| Compound | Eg (eV) |
|---|---|
| TbV2BiO8 | 2.62 |
| Ti0.997V0.003O2 | 3.16 |